Table 9. Bandgap of some solids
Material	E_g (eV)
Co2MnGa	0
UNiGa	0
AgGaTe2	1.32
Lu2CoGa8	0
Ga2Se3 (sphalerite)	1.98
Y3GaO6	5.49
HfV2Ga4	0
NiGa2S4	1.5
TlGaSnSe4	1.95
Sr2GaO3CuS	2.43